What is the gap of lithium tetraborate? It is approximately 10.1 eV.

For terbium dodecaboride, the gap is zero.

Tantalum monoboride (TaB) has a gap of 0 eV. It is a metal.

B₄Ru₄Sc is a metal, with no gap.

Molybdenum diboride (MoB₂) has no gap: it is a metal.

It takes 3.1 eV to lift an electron across the gap of boron monosulfide (BS).